Reported measurements

LiNbO3 (R-3, powder) | lab-measured | highest zone-centre phonon 738 cm⁻¹